| Material | Eg (eV) |
|---|---|
| silicon(IV) selenide | 2.4 |
| Na2In2SiS6 | 3.27 |
| Ce3Cl(SiS4)2 | 2.77 |
| iron monosilicide | 0.06 |
| IrSi3Th | 0 |
| pentatitanium trisilicide (Ti5Si3) | 0 |
| molybdenum borosilicide (Mo5SiB2) | 0 |
| Y5Si3 | 0 |
| SrSi2O2N2 | 5.88 |
| niobium disilicide | 0 |